Bandgap
- Mn0.47Zn0.53SiN2: 3.8 eV
- CsZnErTe3: 2.12 eV